Reported measurements

As measured, ErFe6Ga6 (I4/mmm, for Er, 2 K) is found to have an ordered moment of 8.5 μB.

As measured, Ce2RhIn8 (P4/mmm, by neutron scattering, for Ce) is found to have an ordered moment of 0.55 μB.